[lab-measured] Mn3Ge (P63/mmc, film, 100 nm, (0001) face, 300 K): Net uncompensated (weak ferromagnetic) in-plane moment per Mn atom at 300 K and 2 T of a 100 nm thick (0001) film of antiferromagnetic hexagonal Mn3Ge, not the ordered moment of a Mn atom; the source quotes 6 to 8 milli-muB per Mn for bulk crystals: value = 3.5 milli-muB per Mn atom